Table 3. Band-gap energy of some solids
Material	E_g (eV)
Pb3Nb4O13	2.95
PbGeS3	2.57
lead monosulfide (PbS)	0.41
CsPbBrCl2	2.88
Pb2VO2(SeO3)2Cl	2.41
elemental lead	0